Reported measurements

According to lab measurements, CaTiO3 (Pnma, polycrystal, 295 K) has a unit cell of c = 5.39 Å. According to lab measurements, CoSb (P63/mmc) has a unit cell of a = 3.9 Å, c = 5.17 Å, 17.0 Å³ per atom. According to lab measurements, KPrO2 (R-3m) has a unit cell of a = 3.64 Å, c = 18.65 Å. In the laboratory, Ti0.99C0.50N0.51 (Fm-3m) shows a unit cell of a = 4.28 Å. In the laboratory, KMnF3 (I4/mcm, powder, 140 K) shows a unit cell of a = 5.9 Å, c = 8.38 Å. According to lab measurements, C7H10O3 (P-1, 294 K) has a unit cell of 9.4 Å³ per atom. According to lab measurements, HfRuSi (P-62m) has a unit cell of a = 6.64 Å, c = 3.65 Å. In the laboratory, LaTiNbBi2O9 (Pbam) shows a unit cell of a = 5.44 Å, b = 25 Å, c = 5.43 Å, 13.2 Å³ per atom.